The accepted value for the band gap of Zn0.76Ga0.24N0.24O0.76 is about 2.83 eV.

How wide is the band gap in Li₂MnO₃? It's 2.17 eV.

The band gap in Sr₃Ti₂O₇ amounts to about 3.2 eV.

AgIn0.95Sn0.05O2 (Eg = 2.05 eV) is a semiconductor.